BiCuSeO
Band gap: 0.8 eV

LaOBiS2
Band gap: 1.0 eV

BiLa
Band gap: 0 eV

PbBi4Te7
Band gap: 0.2 eV